The valence and conduction bands of Ba2BiInSe5 are separated by around 1.4 eV. For indium monobromide (InBr), the band gap is approximately 2.13 eV.